The forbidden gap is 3.2 eV in Hg3Se2Cl2, against 1.28 eV in HgTlS2. Consider Tl2Hg3S4, which has a forbidden gap of around 2.05 eV. CuHgSCl (E_g = 1.52 eV) is a semiconductor. Ag6HgSiSe6's forbidden gap is 1.0 eV. The forbidden gap in CsHgNCl2O3 amounts to approximately 3.1 eV.